Values from experiment

Task: give the experimental result for CoSiSm (P4/nmm, give or take 3, of the Sm moments, by magnetic susceptibility, for Sm).
Answer: Néel temperature 15 K

Task: give the experimental result for Mn3Cd2O8 (C2/m, roughly).
Answer: Néel temperature 10 K

Q: What Néel temperature has been measured for DyGePt (Pnma)?
A: 8 K.

Task: give the experimental result for RbNiCl3 (P63/mmc).
Answer: Néel temperature 11 K

Q: What Néel temperature has been measured for HoCo2Si2 (I4/mmm, give or take 1, of the Ho moments, from the magnetic susceptibility, on a polycrystal, for Ho)?
A: 13 K.

Q: What Néel temperature has been measured for CEr2Fe2Si2 (C2/m, of the Er moments, on a polycrystal, for Er)?
A: 4.8 K.

Task: give the experimental result for NdCrO3 (Pnma, of the Cr moments, for Cr).
Answer: Néel temperature 220 K

Task: give the experimental result for CeAs (Fm-3m, by neutron diffraction).
Answer: Néel temperature 8.5 K

Task: give the experimental result for GdCr3(BO3)4 (R32, give or take 0.5, of the Cr moments, from the heat capacity, on a single crystal, for Cr).
Answer: Néel temperature 7.2 K

Task: give the experimental result for ErMnO3 (P63cm, roughly, of the Mn moments, by neutron diffraction, on a powder, for Mn).
Answer: Néel temperature 80 K

Task: give the experimental result for C3Cr2Ho2 (C2/m, of the Ho moments, by neutron diffraction, on a powder, for Ho).
Answer: Néel temperature 14 K

Task: give the experimental result for Pr2Re3Si5 (P4/mnc, of the Pr moments, by heat capacity, on a single crystal, for Pr).
Answer: Néel temperature 9 K

Q: What Néel temperature has been measured for SmPd3S4 (Pm-3n, from the specific heat and susceptibility, on a polycrystal)?
A: 2.5 K.

Task: give the experimental result for NdMg2Cu9 (P63/mmc, of the Nd moments, by heat capacity and magnetisation, on a single crystal, for Nd).
Answer: Néel temperature 3.2 K

Q: What Néel temperature has been measured for Na3Co2SbO6 (C2/m, though samples vary from 4.4 to 8.3 K, by heat capacity, on a pressed powder)?
A: 6.7 K.

Task: give the experimental result for DyNiBi (F-43m, of the Dy moments, by magnetic measurements, on a polycrystal, for Dy).
Answer: Néel temperature 3 K

Q: What Néel temperature has been measured for Cu3TePbO7 (Pnma, roughly, by nuclear magnetic resonance, on a single crystal)?
A: 36 K.

Q: What Néel temperature has been measured for TmAgSn (P-62m, from the specific heat, on a polycrystal)?
A: 4.2 K.

Task: give the experimental result for PbCu(SO4)(OH)2 (P21/m, from the magnetic susceptibility, on a natural single crystal).
Answer: Néel temperature 2.8 K

Q: What Néel temperature has been measured for TmMnO3 (P63cm, roughly, of the Mn moments, for Mn)?
A: 84 K.

Q: What Néel temperature has been measured for TbRu4P12 (Im-3, of the Tb moments, by magnetic susceptibility, on a polycrystal, for Tb)?
A: 20 K.

Task: give the experimental result for EuRhAl4Si2 (P4/mmm, of the Eu moments, to an incommensurate order, by heat capacity, on a single crystal, for Eu).
Answer: Néel temperature 12 K

Task: give the experimental result for PrMnO3 (Pnma, of the Mn moments, by ac magnetic susceptibility, on a single crystal, for Mn).
Answer: Néel temperature 99 K

Q: What Néel temperature has been measured for ErPtSi (Pnma, by neutron diffraction or magnetometry)?
A: 4 K.